Researchers measured BaFe2Se3 (Pnma, orthorhombic, double chains of edge-sharing FeSe4 tetrahedra) and found that its magnetic order is antiferromagnetic.